Table 8. Band gap of some solids
Material	Eg (eV)
Mg3P2	1.6
Mg0.457Mn0.543SiN2	3.6
MgB2	0
Eu(MgBi)2	0.3
MgGeP2	2.0
Mg3Al2Si3O12	8.7
Mg2CoH5	2.0
LaMg2	0
InMg3	0
Li4MgGe2S7	4.12